Cs3Cu2I5
Band gap: 3.8 eV

CsPbBr2.7Cl0.3
Band gap: 2.36 eV

Cs2TiBr6
Band gap: 1.8 eV

CsIO2F2
Band gap: 4.5 eV

Cs3Sb0.26Bi1.74Cl9
Band gap: 2.95 eV

CsPbBr1.8Cl1.2
Band gap: 2.53 eV